Another example is Cu2Sn3S7, with a bandgap of 0.93 eV. Ag2HgSnS4 is a semiconductor whose bandgap is approximately 1.38 eV. What is the bandgap of Nb6Sn5? It has none, as it is a metal. The bandgap of Ag3Sn is 0 eV, as it is metallic. SnSe0.87S0.1I0.03's bandgap is around 0.93 eV. ScPd2Sn is a metal, with no bandgap. BaSn2S5 is known to have a bandgap of around 2.35 eV. Au5Sn has no bandgap: it is a metal. The accepted value for the bandgap of EuCu2SnSe4 is 1.55 eV. Sn(IO3)4 possesses a bandgap of about 3.96 eV.